Values from experiment

When LuAl2 (Fd-3m, calorimetric) is measured, the Debye temperature is 384 K.
Researchers measured YPd2Pb (Fm-3m, calorimetric) and found that its Debye temperature is 173 K.